How wide is the bandgap in Sr2Ni0.6Zn0.4TeO6? It's 3.8 eV.

The accepted value for the bandgap of K2ZnTe2 is around 3.0 eV.